Reported measurements

Experiment gives Na (Im-3m, by fitting optical data) a plasma energy of 5.7 eV.
Experiment gives HfN (Fm-3m, film, 295 K) a plasma energy of 8.09 eV.